Sr2Ni0.6Zn0.4TeO6 is a wide-gap material. Its band gap is 3.8 eV. Cs3ZnI5 (E_g = 4.33 eV) is a wide-gap material.